HfS1.36Se0.64's gap is 1.66 eV.

The gap of GeS0.63Se0.37 is 1.42 eV.